How wide is the band gap in SrEr2S4? It's 3.54 eV. The valence and conduction bands of LaBS3 are separated by 3.18 eV. PbS is a narrow-gap material with a band gap of 0.41 eV. Eg(Ba3S(GeOS3)) = 3.63 eV. Gd2S3's band gap is around 2.55 eV. Take the band gap of Gd4GaSbS9 to be around 2.41 eV.